| formula | unit cell, measured |
|---|---|
| Tb2CoGa8 (P4/mmm, powder, tetragonal Ho2CoGa8 type) | a = 4.243 Å, c = 11.043 Å |
| AlHO2 (Pmn21, 295 K) | a = 2.83 Å |
| H2C2N (P21/c, 310 K) | 10.62 Å³ per atom |
| BaAg6O4 (Pnna) | a = 6.63 Å, b = 12.7 Å, c = 9.09 Å, 17.40 Å³ per atom |
| Co2MnGe (Fm-3m) | a = 5.749 Å |
| Cr3H14C6N2O10 (P-1, 273 K) | 9.85 Å³ per atom |
| H5C6NCl2O (P21/c, 173 K) | 12.05 Å³ per atom |
| BaGd2ZnO5 (Pnma) | a = 12.494 Å, b = 5.774 Å, c = 7.157 Å, 14.34 Å³ per atom |
| Zn(CN)2 (Pn-3m, powder, cubic, CN disordered, 305 K) | a = 5.892 Å |
| C19H27OS2 (P-1, 296 K) | 9.20 Å³ per atom |
| PBr2N (P-1) | 25.67 Å³ per atom |
| Sr3NiIrO6 (R-3c, powder, rhombohedral K4CdCl6-type spin chain, hexagonal setting, 2 K) | a = 9.609 Å, c = 11.168 Å |
| C6H4O7N2 (P21, 153 K) | 9.60 Å³ per atom |
| BaClF (P4/nmm) | a = 4.394 Å, c = 7.225 Å, 23.25 Å³ per atom |
| CeAg2Ge2 (I4/mmm) | a = 4.3 Å, c = 10.98 Å, 20.30 Å³ per atom |
| Ni0.99Al0.01O (Fm-3m, film) | a = 4.14 Å |